E_g(FeTe₂) = 0.92 eV. HoFeO₃ is a semiconductor. Its band gap is 2.07 eV. Fe0.17ZrSe2 (E_g = 0.43 eV) is a narrow-gap material. What is the band gap of CrFeAs? It has none, as it is a metal. BaCsFe₄As₄ is a metal, with no band gap. Fe₃Sc₂Si₅ is a metal, with no band gap. Going from FeGa2.466Al0.534 to Co0.6Zn0.4Fe2O4, the band gap rises from 0.35 eV to 1.32 eV. BaFe₂As₂ has a band gap of 0 eV. It is a metal. CaFeOS has a band gap of about 1.43 eV.